The forbidden gap in La3LuSe6 amounts to 1.26 eV.

What is the forbidden gap of ZnSe? It is 2.7 eV.

It takes around 1.96 eV to lift an electron across the forbidden gap of Pb2Pd(SeO3)2Cl2.

Cu2.09Zn1.06Ge0.95Se4's forbidden gap is around 1.31 eV.